DyMo6Se8
Bandgap: 0 eV

Ba2DySbO6
Bandgap: 4.52 eV

ZnDy2S4
Bandgap: 3.1 eV

dysprosium oxide chloride (DyOCl)
Bandgap: 5.72 eV

Dy4O4Se3
Bandgap: 1.32 eV

Bi0.6Dy0.4VO4
Bandgap: 2.62 eV